Values from experiment

formula, source, value [K]
"Cr (Im-3m, polycrystal): Néel temperature of commensurate spin-density-wave antiferromagnetic order in Cr with 15.3 at.% Re, from neutron powder diffraction", measured, 560